Measured properties

Experiments find that La3LuSe6 (Pnnm, powder, diffuse reflectance) has a band gap of 1.3 eV.
Experiment gives La2CrO6 (C2/c, powder, diffuse reflectance absorption edge) a band gap of 2.4 eV.